For dimanganese phosphide, the bandgap is zero.

CsAgPSe₃ is a semiconductor. Its bandgap is approximately 2.55 eV.